The bandgap is 0 eV for NbC, 3.64 eV for CsNdNb2O7, 0 eV for Ti75Nb25, 1.8 eV for SrNbO2N, 1.3 eV for CuNbN2, 2.06 eV for Sr2FeNbO6, 3.4 eV for Ba0.5Sr0.5Nb2O6, 2.01 eV for SrNb2V2O11, 0 eV for NbMg2 and 0 eV for Ti2Nb.